The valence and conduction bands of CsLiMoO4 are separated by 4.2 eV. ScMo6S8 is a metal (E_g = 0 eV). For InMo6Se8, the bandgap is zero. SnMo6S6Se2 has no bandgap: it is a metal. Mo3Ru is a metal, with no bandgap. The conduction band of Bi2Mo3O12 lies around 2.88 eV above its valence band. It takes around 2.95 eV to lift an electron across the bandgap of Na2Te3Mo3O16. The bandgap of LaMo6S8 is 0 eV, as it is metallic. Mo0.5Tc0.5 is a metallic conductor, and has no bandgap. For RhMo, the bandgap is zero.